Laboratory data

formula	mean speed of sound (experimental) [km/s]
Cu2Ga0.1Ge0.9Se3 (Imm2, 295 K)	2.2